Table 4. Band gap of some solids
Material	Eg (eV)
BaGeOS₂	4.43
scandium digermanide	0
Li₂GeTeO₆	4.65
Cu0.645Ga0.615Ge0.38S2	2.28